Measured properties

## CdCO3 (R-3c, powder, 295 K): Mean linear compressibility of the hexagonal a axis, -d(a/a0)/dP, from 0 to 7.6 GPa at room temperature (positive means a shrinks under pressure; run 1, a0 taken from the recovered sample)
Lab-measured results
value: 1.28 1e-3 1/GPa

## CoPdO2 (R-3m, 300 K): Linear compressibility of PdCoO2 along the stacking c axis, -(1/c) dc/dP, mean from 0 to 9.9 GPa of hydrostatic pressure at 300 K (positive means that c shrinks)
Lab-measured results
value: 0.9 1e-3 1/GPa